SrLiAl3N4 is a wide-gap material whose band gap is approximately 4.7 eV. With a band gap of approximately 3.27 eV, Sr0.95Ti0.95Cu0.05O3 is a wide-gap material. SrCdGeSe4 exhibits a band gap of 1.9 eV. Eg(KSr4B3O9) = 3.91 eV. SrCu2O2 is a wide-gap material. Its band gap is approximately 3.3 eV. What is the band gap of Sr? It has none, as it is a metal. Ba1.25Sr0.75ZnWO6 is a wide-gap material with a band gap of 3.34 eV. SrIn2O4 is characterized by a band gap of 3.6 eV. Consider Li2SrSnS4, which has a band gap of approximately 3.1 eV. For Sr2CuO3, Eg = 1.5 eV.